LaRhSi3 is a metallic conductor, and has no bandgap.

For rhodium ditelluride (RhTe2), the bandgap is zero.

Y2Rh3Sn5 has a bandgap of 0 eV. It is a metal.

The conduction band of rhodium diselenide (RhSe2) lies about 0.6 eV above its valence band.

The bandgap of RhSn2 is 0 eV, as it is metallic.

U3Sb4Rh3 is a metal (Eg = 0 eV).